Experimental results

[measured] Gd2CoAl4Ge2 (I4/mmm, powder, 295 K): unit cell = a = 4.139 Å, c = 19.543 Å
[measured] TbVO4 (I41/amd, powder): unit cell = a = 7.177 Å, c = 6.326 Å
[measured] Ni0.6Pt0.4Bi (P63/mmc, kagome-NiAs, 2x2x1 superstructure): unit cell = a = 8.274 Å, c = 5.434 Å
[measured] UCl2O2 (Pnma): unit cell = a = 5.725 Å, b = 8.409 Å, c = 8.72 Å, 20.99 Å³ per atom
[measured] Ca5Ge3H (I4/mcm): unit cell = a = 7.722 Å, c = 14.66 Å
[measured] SnCo3N (Pm-3m, powder, 298 K): unit cell = a = 3.851 Å
[measured] UPTe (I4/mmm, powder): unit cell = a = 4.1 Å, c = 17.026 Å
[measured] S (R-3, 183 K): unit cell = a = 10.766 Å, c = 4.225 Å, 23.56 Å³ per atom
[measured] Rb2Mn2(CN)6 (P21/c): unit cell = b = 7.449 Å
[measured] C4H8PONCl4 (P21/c, 298 K): unit cell = 13.04 Å³ per atom
[measured] Dy2O2Se (P-3m1, 100 K): unit cell = a = 3.832 Å
[measured] Zn3P4H24C6N2O12 (C2/c, 273 K): unit cell = 10.23 Å³ per atom
[measured] Cs2CuCl4 (Pnma, orthorhombic, Pnma setting, 0.3 K): unit cell = a = 9.65 Å, b = 7.48 Å, c = 12.35 Å
[measured] RbHo2Ag3Te5 (Cmcm, 295 K): unit cell = a = 4.517 Å, b = 16.096 Å, c = 18.256 Å
[measured] Fe2O3 (R-3c, nanostructure): unit cell = a = 5.037 Å, c = 13.754 Å
[measured] Rb3Au3Cl8 (C2/c): unit cell = 29.27 Å³ per atom